Band-gap energy
- SrScCuS3: 2.24 eV
- SrFe2P2: 0 eV
- Sr3B6Rh8: 0 eV
- SrGeOSe2: 3.16 eV
- Sr1.31Pb0.69GeSe4: 1.65 eV
- Rh2Sr: 0 eV